Take the energy gap of Nd2S3 to be about 2.65 eV. VS4 has a 1.0 eV energy gap. K4GeP4S12 is a semiconductor with an energy gap of 3.0 eV. CeS has an energy gap of 0 eV. It is a metal. The conduction band of ZrSSe lies 1.46 eV above its valence band. GeS0.15Se0.85 is characterized by an energy gap of about 1.21 eV. The valence and conduction bands of SbSBr are separated by 2.22 eV. La4InSbS9 is a semiconductor with an energy gap of 2.07 eV. KAg2PS4 exhibits an energy gap of 2.92 eV. For NaSnAsS4, E_g = 2.17 eV.